CsNiI3 ($E_g$ = 1.47 eV) is a semiconductor.

The band gap of NiZr is 0 eV, as it is metallic.

Ni12P5 has a band gap of 0 eV. It is a metal.

Rb1.56Ni0.78Ti7.22O16 is characterized by a band gap of approximately 2.45 eV.

Sr2Ni0.6Zn0.4TeO6 is a wide-gap material. Its band gap is 3.8 eV.

The band gap of Ni2Si is 0 eV, as it is metallic.